Ge0.8Si0.2 has a bandgap of approximately 0.86 eV.

The valence and conduction bands of BaCu2Ge0.3Sn0.7Se4 are separated by approximately 1.57 eV.